Experiment gives GdAl0.98Si1.02 (I41/amd) a unit cell of a = 4.125 Å, c = 14.426 Å.
Experiments find that VCrGaC (P63/mmc, 295 K) has a unit cell of a = 2.916 Å, c = 12.744 Å.
Experiment gives ZnH6C4N3F (R-3c, 293 K) a unit cell of a = 18.87 Å, c = 9.79 Å, 11.18 Å³ per atom.
Experiments find that SnMo3 (Pm-3n) has a unit cell of a = 5.094 Å.
Experiments find that La2Ni1.67Cd (P4/mbm) has a unit cell of a = 7.638 Å, c = 3.873 Å.
Experiments find that CoBW (Pnma) has a unit cell of a = 5.745 Å, b = 3.203 Å, c = 6.652 Å, 10.20 Å³ per atom.
Experiments find that Mg0.95Fe0.05SiO3 (Pnma) has a unit cell of a = 4.93 Å.
Experiments find that Er2Be2SiO7 (P-421m, tetragonal, 300 K) has a unit cell of a = 7.257 Å, c = 4.74 Å.
Experiments find that CeDyS3 (Pnma) has a unit cell of a = 7.344 Å, b = 3.948 Å, c = 15.278 Å, 22.15 Å³ per atom.
Experiment gives B5H8NO12 (C2/c) a unit cell of 11.04 Å³ per atom.
Experiment gives GdNi2Co2B (P6/mmm) a unit cell of a = 5.031 Å, c = 6.929 Å.
Experiments find that CeNi (Cmcm, powder, 298 K) has a unit cell of a = 3.771 Å, b = 10.529 Å, c = 4.366 Å.